Pb0.97Sn0.03Se is a narrow-gap material with an energy gap of around 0.24 eV. Pb₅S₂I₆ is a semiconductor with an energy gap of approximately 1.8 eV. Pb₉Sb₂₂S₄₂ possesses an energy gap of 1.48 eV. PbGa₂S₄ exhibits an energy gap of 2.38 eV. Pb0.91Ge0.09Se's energy gap is approximately 0.28 eV. PbBi₂Se₄ is known to have an energy gap of 0.32 eV.